| formula | unit cell, experimental |
|---|---|
| PrHTe (P-6m2) | c = 4.313 Å |
| CeClO (P4/nmm, powder) | c = 6.831 Å |
| InCuSe2 (I-42d) | a = 5.788 Å, c = 11.604 Å, 24.29 Å³ per atom |
| GaSbCl6 (P21/c) | 29.48 Å³ per atom |
| RhSi (Pnma, powder) | a = 5.553 Å |
| Li1.8Na0.2IrO3 (C2/m, 100 K) | a = 5.186 Å, b = 8.964 Å |
| AgSe3I (Pmna) | a = 14.935 Å, b = 4.589 Å, c = 8.254 Å, 28.29 Å³ per atom |
| PrH4C6N2O7 (C2/c, 293 K) | 12.00 Å³ per atom |